NaInO2's band gap is 3.9 eV.

What is the band gap of InHg? It has none, as it is a metal.

The conduction band of In4Se3 lies 0.65 eV above its valence band.

For In3GaAs4, the band gap is about 0.57 eV.

CuIn5S8's band gap is 1.3 eV.

Ti2In5 is a metallic conductor, and has no band gap.